As measured, Cr2B3 (Cmcm) is found to have a unit cell of a = 3.03 Å, b = 18.11 Å, c = 2.95 Å, 8.1 Å³ per atom.
Ce2Zn5Sn (Cmcm, 200 K) was studied experimentally, and its unit cell equals a = 4.5 Å, b = 16.64 Å, c = 9.1 Å, 21.3 Å³ per atom.